The band gap in Lu2O3 amounts to about 5.5 eV. The accepted value for the band gap of ZnLu2S4 is 3.7 eV. What is the band gap of LuNiAl? It has none, as it is a metal. The band gap of LuCu2Si2 is 0 eV, as it is metallic. Consider Lu0.5Dy0.5VO4, which has a band gap of 3.64 eV. LuAl3 is metallic, so its band gap is 0 eV. The band gap in LaLuO3 amounts to around 5.6 eV. For Lu3NbO7, E_g = 3.8 eV. Consider Cu3LuS3, which has a band gap of 1.5 eV. Ba3Lu4O9 is an insulator with a band gap of approximately 5.64 eV.